RbAu(IO₃)₄ possesses an energy gap of about 2.5 eV. AuTeI has an energy gap of about 0.9 eV.